Some typical values of the band gap are 0 eV for Nb, 0 eV for Nb0.6Ir0.4, 2.14 eV for NbCu3Se4, 3.65 eV for CsCa2Nb3O10, 0.37 eV for Nb3Br8, 3.71 eV for LiNb3O8, 0 eV for NbAs2, 0 eV for Nb5OPt3, 4.3 eV for Ca2Nb2O7 and 0.38 eV for NbS3 (P21/m).